For manganese phosphorus triselenide, the bandgap is 2.27 eV.

What is the bandgap of Rb2InP2S7? It is around 3.23 eV.

The conduction band of CaCd2P2 lies around 1.58 eV above its valence band.

The bandgap of MoRuP is 0 eV, as it is metallic.

Cadmium germanium diphosphide (CdGeP2) has a bandgap of about 1.8 eV.

Yttrium(III) phosphide (YP) is characterized by a bandgap of around 1.0 eV.